Cs3Bi2Br6.75Cl2.25 exhibits a band gap of 2.67 eV. CsHgBr₃ is known to have a band gap of about 3.0 eV. Going from Cs₂Au₂Br₆ to HgBr₂, the band gap rises from 1.6 eV to 3.6 eV. It takes 2.22 eV to lift an electron across the band gap of SbSBr. Pb₄SeBr₆ has a 1.6 eV band gap. It takes around 4.23 eV to lift an electron across the band gap of PbBr₂. The band gap of CuAlBr₂Cl₂ is 4.39 eV. CrBr₃ possesses a band gap of 1.48 eV. Consider Pb₂BO₃Br, which has a band gap of 3.33 eV.